CePtSi
Bandgap: 0 eV

MnPt
Bandgap: 0 eV